Lithium hexathiohypodiphosphate (Li₄P₂S₆) (E_g = 3.74 eV) is a wide-gap material. For LiAg₃(RuO₃)₂, E_g = 0.1 eV. Lithium nickel dioxide (LiNiO₂) possesses a band gap of around 0.4 eV. Lithium zinc arsenide exhibits a band gap of 1.51 eV. Li0.6Ag0.4GaS2 has a wider band gap (3.4 eV) than lithium nitride (2.2 eV). Another example is Li₅GaSe₄, with a band gap of around 3.2 eV. The band gap in lithium metaborate amounts to 7.56 eV. LiMgP and LiNb0.25Ta0.75O3 have band gaps of 2.43 and 4.18 eV, respectively.